| Crystal | Eg (eV) |
|---|---|
| CoSb3 | 0.23 |
| CoTiO3 | 2.25 |
| LuCo2 | 0 |
| CeCoSi | 0 |
| CoBi | 0 |
| Co2O3 | 1.8 |